Values from experiment

[lab-measured] SrPtIn2 (Cmcm, powder): unit cell = a = 4.475 Å, b = 10.91 Å, c = 7.876 Å
[lab-measured] B5H9 (P41): unit cell = a = 10.201 Å, c = 9.996 Å, 9.29 Å³ per atom
[lab-measured] Mn3O4 (I41/amd): unit cell = a = 5.757 Å, c = 9.424 Å, 11.16 Å³ per atom
[lab-measured] Ag3Sn (Pmmn): unit cell = a = 4.78 Å, b = 5.968 Å, c = 5.184 Å, 18.49 Å³ per atom
[lab-measured] C12H10FI3N2Pb (C2/c, 293 K): unit cell = 17.17 Å³ per atom
[lab-measured] H11C4NO10 (P-1, 100 K): unit cell = 8.80 Å³ per atom
[lab-measured] GdZnAsO (P4/nmm, powder): unit cell = a = 3.976 Å, c = 8.894 Å
[lab-measured] NdCuSe2 (P21/c): unit cell = 22.06 Å³ per atom
[lab-measured] NaClO3 (P213): unit cell = a = 6.56 Å, 14.12 Å³ per atom
[lab-measured] SiH13C6BrN2 (P21/c, 133 K): unit cell = 11.09 Å³ per atom
[lab-measured] RbC4N5 (P21/c, 100 K): unit cell = 16.81 Å³ per atom
[lab-measured] CaNiN (P42/mmc, powder): unit cell = a = 3.581 Å, c = 7.01 Å